What is the gap of La5Ti2AgS5O7? It is 2.2 eV. The gap of Al4SiO8 is 7.7 eV. The conduction band of Ag2GeO3 lies around 1.8 eV above its valence band. TeO2's gap is around 3.8 eV. How wide is the gap in Ca2Os2O7? It's 0.24 eV. PtCoO2 is a metallic conductor, and has no gap. Another example is La(OH)SO4, with a gap of 5.18 eV. Y2O2Bi is metallic, so its gap is 0 eV. For LaORuP, the gap is zero. Take the gap of Cs2WO1.3Cl4.7 to be around 1.35 eV.